Eu3In2P4 exhibits a band gap of around 0.5 eV. Europium monoselenide (Eg = 1.8 eV) is a semiconductor. K2EuSiSe5 (Eg = 2.0 eV) is a semiconductor. Eu(ZnAs)2 is characterized by a band gap of 1.12 eV. Europium(II) orthosilicate has a band gap of 2.5 eV. The accepted value for the band gap of europium(II,III) sulfide is about 1.7 eV.